- BeAlSiO4(OH) (P21/c, 298.15 K): standard entropy (measured) 89 J/(mol K)
- Er (P63/mmc, 298.15 K): standard entropy (measured) 73.2 J/(mol K)
- Ni(HO)2 (P-3m1, 298.15 K): standard entropy (measured) 80 J/(mol K)
- K2U(MoO5)2 (P21/c, powder, 298.15 K): standard entropy (measured) 390 J/(mol K)
- AuSe (C2/m, powder, 298.15 K): standard entropy (measured) 80.76 J/(mol K)
- Ho(HO)3 (P63/m, 298.15 K): standard entropy (measured) 130 J/(mol K)
- Cu3AsS4 (Pmn21, 298.15 K): standard entropy (measured) 258 J/(mol K)
- MoO2 (P21/c, 298.15 K): standard entropy (measured) 46.29 J/(mol K)
- ThN (Fm-3m, 298.15 K): standard entropy (measured) 56.06 J/(mol K)
- CeO2 (Fm-3m, 298.15 K): standard entropy (measured) 62.31 J/(mol K)
- Ge (Fd-3m, 298.15 K): standard entropy (measured) 31.1 J/(mol K)
- C6H14N2O2 (P21, powder, 298.15 K): standard entropy (measured) 240.7 J/(mol K)
- ZrF4 (C2/c, 298.15 K): standard entropy (measured) 104.6 J/(mol K)
- CuI (F-43m, 298.15 K): standard entropy (measured) 96.6 J/(mol K)
- BaO (Fm-3m, 298.15 K): standard entropy (measured) 72.1 J/(mol K)
- Ga2Te3 (F-43m, powder, cubic zinc blende with disordered cation vacancies, 298 K): standard entropy (measured) 214.2 J/(mol K)
- VO (Fm-3m, 298 K): standard entropy (measured) 39 J/(mol K)
- AgAs3Se5 (R-3m, 298 K): standard entropy (measured) 359 J/(mol K)
- FeSiO3 (Pbca, 298.15 K): standard entropy (measured) 94.6 J/(mol K)
- FePO4 (P3121, 298.15 K): standard entropy (measured) 122.2 J/(mol K)
- K2CrO4 (Pnma, 298.15 K): standard entropy (measured) 200 J/(mol K)
- Al(OH)3 (P21/c, 298.15 K): standard entropy (measured) 68.44 J/(mol K)
- Sr2Nb2O7 (Cmc21, 298.15 K): standard entropy (measured) 238.5 J/(mol K)
- Ag3Sn (Pmmn, 298.15 K): standard entropy (measured) 187.5 J/(mol K)